| Crystal | $E_g$ (eV) |
|---|---|
| Bi₂Ir₂O₇ | 0 |
| KIO₃ | 4.02 |
| FeZnMo₃O₈ | 1.2 |
| Ti0.95Zr0.05O2 | 2.81 |
| Sb₄Cl₂O₅ | 3.4 |
| NbO₂F | 3.2 |
| Dy₂O₃ | 5.0 |
| La₂CrO₆ | 2.39 |
| Cd₂Re₂O₇ | 0 |
| Lu0.5Dy0.5VO4 | 3.64 |